{"formula": "GaP (F-43m)", "source": "experimental", "Knoop hardness [GPa]": 8.3}